Table 2. Forbidden gap of some solids
Material	E_g (eV)
TiOBr	1.65
Rb3Bi2Br9	2.62
CsPb2Cl1.77Br3.23	3.91
Cs3Bi2Br4.48Cl4.52	2.78
Ba1.812H2.618Br	3.1
Cs2SnGeBr6	1.9